Table 8. Bandgap of some solids
Material	E_g (eV)
Tl0.8In0.8Sn0.2Se2	1.79
Sn2SbS1.5Se0.5I3	1.55